Sr2Ni0.2Zn0.8TeO6
Band gap: 4.05 eV

cadmium pyrotantalate
Band gap: 3.35 eV

lutetia (Lu₂O₃)
Band gap: 5.5 eV

tin monoxide
Band gap: 0.7 eV

Sr₂CaWO₆
Band gap: 3.6 eV

La₃SnGa₅O₁₄
Band gap: 4.6 eV